Consider magnesium tungstate, which has a bandgap of about 4.06 eV.

Barium calcium tungstate (Ba2CaWO6) exhibits a bandgap of 3.6 eV.

Zn0.4Mg0.6WO4 is known to have a bandgap of 4.76 eV.

Pr3WO6Cl3 (Eg = 3.34 eV) is a wide-gap material.

Another example is strontium magnesium tungstate, with a bandgap of 3.6 eV.

It takes 3.13 eV to lift an electron across the bandgap of NaBiMo1.5W0.5O8.